Sr2Ni0.4Zn0.6TeO6 is a wide-gap material with a bandgap of 3.86 eV.

ZnBi12O20 possesses a bandgap of 2.69 eV.

How wide is the bandgap in Li2ZnGeSe4? It's around 2.5 eV.

BaLa2ZnO5 is a wide-gap material. Its bandgap is 4.7 eV.

ZnLu2S4 exhibits a bandgap of 3.7 eV.

What is the bandgap of MnZnTe2? It is 2.0 eV.